Table 5. Band gap of some solids
Material	E_g (eV)
MnZnTe2	2.0
manganese(II) carbodiimide	3.4
Mg0.457Mn0.543SiN2	3.6
manganese monoxide	3.6